Table 1. Band gap of some solids
Material	E_g (eV)
LaLuO3	5.6
La0.92Bi1.08S3	0.98